Values from experiment

PbC4O4 (I41/amd, SrADC type, tetragonal, 300 K) by measurement -> unit cell a = 7.28 Å, c = 10.32 Å
Ca2CdAs2 (Cmc21, 296 K) by measurement -> unit cell a = 4.32 Å, b = 16.51 Å, c = 7.14 Å, 25.4 Å³ per atom
Ba2MgWO6 (Fm-3m, 300 K) by measurement -> unit cell a = 8.11 Å
TlGaSe2 (I4/mcm) by measurement -> unit cell a = 8.05 Å, c = 6.42 Å, 26.0 Å³ per atom
Ba0.938Ca0.062Si2 (Pnma, 295 K) by measurement -> unit cell a = 8.86 Å, b = 6.69 Å, c = 11.47 Å
Nd3InN (Pm-3m, powder) by measurement -> unit cell a = 4.98 Å
Sr2IrO4 (I41/acd, tetragonal layered perovskite, 13 K) by measurement -> unit cell a = 5.48 Å, c = 25.8 Å
SnH2CPO3 (P21/c, 293 K) by measurement -> unit cell 12.4 Å³ per atom